The band gap is 0 eV for Ti2GeC, 3.22 eV for Ti0.9688V0.0312O2, 1.82 eV for Cs2Sn0.5Ti0.5Br6 and 0 eV for Ti3Co.